Table 1. Band gap of some solids
Material	Eg (eV)
Tl₂Ge₂S₅	2.6
Hg₅Tl₇	0
thulium sesquisulfide	2.43
TmIn₃	0